[lab-measured] InN (F-43m, film): Rise of the indirect band gap of rocksalt InN with hydrostatic pressure at room temperature (positive means the gap widens under compression); the slope of the rocksalt phase itself: value = 23 meV/GPa
[lab-measured] Ga2Se3 (Cc): Hydrostatic pressure coefficient of the band gap, dEg/dP, of vacancy-ordered beta-Ga2Se3 in the limit of ambient pressure, from the shift of the exciton absorption line (uncertainty 4 meV/GPa). Positive means the gap widens under compression; this is pressure, not biaxial strain: value = 45 meV/GPa
[lab-measured] MgZnO2 (P63mc, film, 295 K): Pressure coefficient dEg/dP of the band gap of wurtzite Mg0.3Zn0.7O (30% Mg on the cation sites, not 50%) under hydrostatic pressure, up to the rock-salt transition at about 7.5 GPa; positive means the gap widens on compression: value = 29 meV/GPa
[lab-measured] NiMoO4 (C2/m, 295 K): Initial slope of the direct optical band gap of α-NiMoO4 with quasi-hydrostatic pressure (not biaxial strain), at room temperature; negative means that the gap, 2.99 eV at ambient pressure, narrows under compression: value = -25 meV/GPa
[lab-measured] EuS (Fm-3m, powder, 295 K): Pressure coefficient of the band gap, 0 to 13.5 GPa: value = -89 meV/GPa
[lab-measured] PbS (Fm-3m): Pressure coefficient dEg/dP of the direct band gap of bulk rock-salt PbS under hydrostatic pressure (negative: the gap narrows on compression): value = -91 meV/GPa
[lab-measured] TiClO (Pmmn, powder): Pressure slope dEg/dp of the transport gap of TiOCl (Arrhenius activation energy of the resistance at 270-300 K, a rough estimate much smaller than the optical gap) between 6 and 13 GPa of quasi-hydrostatic pressure, not biaxial strain; negative means the gap narrows on compression: value = -39 meV/GPa
[lab-measured] LuVO4 (I41/amd, zircon): direct gap, zircon phase: value = 18.9 meV/GPa